Table 2. Band gap of some solids
Material	$E_g$ (eV)
TaCuS₃	1.24
AgZnPS₄	2.76
CeErS₃	1.3
BaCu₃InS₄	2.02
Li₂SnS₃	2.38
KInSn₂S₆	2.17
Nb₂PdS₅	0
lanthanum sulfide (La₂S₃)	2.8
SnS1.76Se0.24	1.95
Li₂ZnSnS₄	2.87